Thulium sesquisulfide is known to have a band gap of 2.43 eV. The conduction band of Ge2SeS lies around 1.28 eV above its valence band. Ga2Sn2S5's band gap is around 2.14 eV. Ti2S is a metal, with no band gap.